Reported measurements

- LaAgSb2 (P4/nmm, powder, along c): Linear compressibility along the c axis, -(1/c) dc/dP, in the zero-pressure limit under hydrostatic pressure at room temperature (positive means c shrinks): value (experimental) 0.81 1e-3 1/kbar